For Mg2In, the band gap is zero. MgY6Si2S14 is known to have a band gap of 2.26 eV. Lead magnoniobate's band gap is 3.41 eV. Li2MgSnSe4's band gap is about 2.62 eV. It takes 4.96 eV to lift an electron across the band gap of Mg3Pb3TeP2O14. Mg3Sb1.4Bi0.6 and LiMgP have band gaps of 0.27 and 2.43 eV, respectively. Take the band gap of Zn0.4Mg0.6WO4 to be 4.76 eV. Lithium magnesium germanate is an insulator. Its band gap is around 5.47 eV. With a band gap of 3.6 eV, strontium magnesium tungstate (Sr2MgWO6) is a wide-gap material.